formula & method & unit cell \\
\hline
C10H8CoN2S2 (C2/c, 298 K) & experiment & 13.2 Å³ per atom \\
NaZnAs (P4/nmm) & experiment & a = 4.18 Å \\
ScPt3 (Pm-3m) & experiment & a = 3.96 Å, 15.5 Å³ per atom \\
C12H7ClFN3 (P-1, 293 K) & experiment & 11.1 Å³ per atom \\
VCo3 (Pm-3m, polycrystal) & experiment & a = 3.56 Å \\
AgCSN (Pnnm) & experiment & a = 7.04 Å, b = 11.22 Å, c = 4.08 Å, 20.2 Å³ per atom \\
C5H12NO2 (C2/m, 298 K) & experiment & 9.1 Å³ per atom \\
V3Pb5ClO12 (P63/m) & experiment & a = 10.32 Å, c = 7.34 Å, 16.1 Å³ per atom \\
NbGaNi2 (Fm-3m) & experiment & a = 5.96 Å \\
HgN4Cl2O6 (Pnma) & experiment & a = 15.58 Å, b = 5.5 Å, c = 11.28 Å, 18.6 Å³ per atom \\
GaSb4Cl4 (Pna21) & experiment & a = 17.55 Å, b = 9.92 Å, c = 12.86 Å, 31.1 Å³ per atom \\
EuCl3 (P63/m, powder) & experiment & c = 4.13 Å \\